Values from experiment

Researchers measured CeBiS2O (P4/nmm, 295 K) and found that its unit cell is c = 13.49 Å. Researchers measured CsCd(NO2)3 (R3, powder, 295 K) and found that its unit cell is a = 7.73 Å. Researchers measured HfGa3 (I4/mmm, polycrystal) and found that its unit cell is a = 3.88 Å, c = 9.02 Å. When Al2SiO5 (P-1) is measured, the unit cell is a = 7.12 Å, b = 7.85 Å, c = 5.57 Å. When Ca5Si2CO11 (P21/c) is measured, the unit cell is 12.9 Å³ per atom. Researchers measured SmCuSeF (P4/nmm) and found that its unit cell is a = 4.06 Å, c = 8.81 Å, 18.1 Å³ per atom. Researchers measured KH2N (P21/m) and found that its unit cell is 13.9 Å³ per atom. Researchers measured SrAl2O4 (P63) and found that its unit cell is a = 8.93 Å, c = 8.5 Å, 14.0 Å³ per atom. When C3H5O3N9 (P21/c, 293 K) is measured, the unit cell is 9.8 Å³ per atom. When Er11Pd4In9 (Cmmm, powder) is measured, the unit cell is a = 14.42 Å, b = 21.71 Å, c = 3.61 Å. Researchers measured MgAs4Rh6 (P-6m2) and found that its unit cell is a = 7.27 Å, c = 3.61 Å, 15.0 Å³ per atom. Researchers measured CaCu1.75As2 (I4/mmm, 295 K) and found that its unit cell is a = 4.13 Å, c = 10.25 Å. When C4HO3N7 (P21/c, 298 K) is measured, the unit cell is 12.9 Å³ per atom. When NaAsSe2 (Pc, gamma, monoclinic Pc, 293 K) is measured, the unit cell is a = 11.73 Å, b = 5.93 Å, c = 11.87 Å. Researchers measured C8H6CoN4O6S2 (P-1, 293 K) and found that its unit cell is 11.5 Å³ per atom. Researchers measured NbTaMoWRe (Im-3m) and found that its unit cell is a = 3.19 Å. When C10H6Br4Cl2HgN2 (P-4b2, 293 K) is measured, the unit cell is a = 14.15 Å, c = 3.89 Å. When In1.9Mo6Se6 (P63/m) is measured, the unit cell is a = 8.85 Å, c = 4.49 Å. When C2N2O (P21/c, 293 K) is measured, the unit cell is 13.9 Å³ per atom. Researchers measured CuMnPt6 (Pm-3m) and found that its unit cell is a = 3.88 Å. Researchers measured CdNi3C (Pm-3m, powder) and found that its unit cell is a = 3.84 Å. When ZrO2 (Pbca, powder) is measured, the unit cell is a = 10.09 Å, b = 5.26 Å, c = 5.09 Å. When LaCrO3 (Pnma, powder, orthorhombic GdFeO3-type perovskite, Pnma setting, 300 K) is measured, the unit cell is a = 5.48 Å, b = 7.76 Å, c = 5.52 Å. Researchers measured KYGeS4 (P21, 293 K) and found that its unit cell is a = 6.43 Å, b = 6.64 Å, c = 8.61 Å. When LiBeSb (P63mc) is measured, the unit cell is a = 4.15 Å, c = 6.74 Å, 16.8 Å³ per atom. Researchers measured Hf5Ga0.53Sn3 (P63/mcm) and found that its unit cell is a = 8.42 Å, c = 5.77 Å. When Nb0.8Ta0.2Se2 (P63/mmc) is measured, the unit cell is a = 3.44 Å, c = 12.61 Å. Researchers measured Co0.5Mn0.5B (Pnma) and found that its unit cell is a = 5.48 Å, b = 2.97 Å, c = 4.06 Å. When CePtCd (P-62m, powder) is measured, the unit cell is c = 4.09 Å. When ErAu3Al7 (R-3c, 295 K) is measured, the unit cell is c = 20.92 Å. When TbAs (Fm-3m) is measured, the unit cell is a = 5.82 Å, 24.7 Å³ per atom. Researchers measured CaMg2Bi2 (P-3m1, 173 K) and found that its unit cell is a = 4.72 Å, c = 7.65 Å, 29.6 Å³ per atom.